Measured properties

Task: give the experimental result for C10H7BF2N2O2 (P-1, 123 K).
Answer: unit cell 10.22 Å³ per atom

Task: give the experimental result for C11H7ClFN3O (Cc, 120 K).
Answer: unit cell 11.00 Å³ per atom

Q: What unit cell has been measured for Ag3AsS3 (R3c, powder, 299 K)?
A: a = 10.816 Å, c = 8.695 Å.

Q: What unit cell has been measured for Fe2B (I4/mcm)?
A: a = 5.11 Å.

Task: give the experimental result for C5H12O4 (I-4, 15 K).
Answer: unit cell a = 6.087 Å, c = 8.496 Å, 7.49 Å³ per atom

Task: give the experimental result for CaGeO3 (P-1).
Answer: unit cell c = 8.125 Å

Q: What unit cell has been measured for SrRu2Zn10 (P42/nnm)?
A: a = 9.07 Å, c = 5.163 Å.

Task: give the experimental result for Rb4Al2S5 (Pna21, 123 K).
Answer: unit cell a = 11.445 Å, b = 11.46 Å, c = 9.573 Å

Task: give the experimental result for Mg1.888Sn (Fm-3m).
Answer: unit cell a = 6.763 Å

Q: What unit cell has been measured for CeI2O6F2 (Pna21, 100 K)?
A: a = 8.045 Å, b = 6.848 Å, c = 11.732 Å, 14.69 Å³ per atom.

Task: give the experimental result for Na2H4Pt (I4/mmm).
Answer: unit cell a = 5.27 Å, c = 6.8 Å, 13.49 Å³ per atom

Task: give the experimental result for RbCuO (I4/mmm).
Answer: unit cell a = 9.541 Å, c = 5.812 Å, 22.04 Å³ per atom

Task: give the experimental result for Ta4MnS8 (P63/mmc, 77 K).
Answer: unit cell a = 6.6 Å

Q: What unit cell has been measured for C3H8O5N2Cl (P21/c, 293 K)?
A: 9.38 Å³ per atom.

Q: What unit cell has been measured for ScSiTe3 (R-3, powder)?
A: a = 6.996 Å.

Q: What unit cell has been measured for Ta4CoSi (P4/mcc, polycrystal, 300 K)?
A: a = 6.178 Å, c = 4.984 Å.

Q: What unit cell has been measured for KHg (P-1)?
A: 36.73 Å³ per atom.

Task: give the experimental result for Eu2MnSi2O7 (P-421m, 293 K).
Answer: unit cell a = 8.139 Å, c = 5.163 Å, 14.25 Å³ per atom

Task: give the experimental result for Cs2MoO4 (Pnma).
Answer: unit cell a = 11.608 Å, b = 6.562 Å, c = 8.51 Å, 23.15 Å³ per atom

Q: What unit cell has been measured for Nb3Sn (Pm-3n)?
A: a = 5.29 Å.

Q: What unit cell has been measured for CuCl2 (C2/m, powder, monoclinic layered, 293 K)?
A: a = 6.897 Å, b = 3.296 Å, c = 6.816 Å.

Q: What unit cell has been measured for Rh7Pb3O15 (P63/mcm)?
A: a = 10.342 Å, c = 13.27 Å, 12.29 Å³ per atom.

Q: What unit cell has been measured for LuMnO3 (P63cm)?
A: a = 6.042 Å, c = 11.37 Å, 11.98 Å³ per atom.

Task: give the experimental result for K (Im-3m).
Answer: unit cell a = 5.328 Å, 75.62 Å³ per atom

Task: give the experimental result for Mg0.915Al0.085B2 (P6/mmm).
Answer: unit cell a = 3.079 Å, c = 3.488 Å

Q: What unit cell has been measured for Mo3Sb7 (Im-3m, cubic Ir3Ge7-type)?
A: a = 9.559 Å.

Q: What unit cell has been measured for ErPt3 (Pm-3m)?
A: a = 4.052 Å, 16.63 Å³ per atom.

Task: give the experimental result for H9C6SNO3 (Pna21, 173 K).
Answer: unit cell a = 11.085 Å, b = 8.143 Å, c = 8.453 Å, 9.54 Å³ per atom

Task: give the experimental result for C8H20Br2CoO6 (P-1, 173 K).
Answer: unit cell 9.81 Å³ per atom

Q: What unit cell has been measured for C6Cl2N4S2 (P21/c, 293 K)?
A: a = 3.842 Å, b = 7.434 Å.

Q: What unit cell has been measured for P (Cmce, powder, A17 orthorhombic, 300 K)?
A: a = 3.314 Å, b = 10.48 Å, c = 4.375 Å.

Q: What unit cell has been measured for La2MgTiO6 (Pnma, powder, orthorhombic double perovskite, Pbnm setting)?
A: a = 5.561 Å, b = 5.574 Å, c = 7.862 Å.